Cr2Ge2Te6
Forbidden gap: 0.6 eV

Lu(FeGe)2
Forbidden gap: 0 eV

Cu2GeS2.4Se0.6
Forbidden gap: 1.57 eV

Ca3Ir4Ge13
Forbidden gap: 0 eV

RuGe
Forbidden gap: 0.15 eV

Mn0.55Zn0.45GeN2
Forbidden gap: 2.6 eV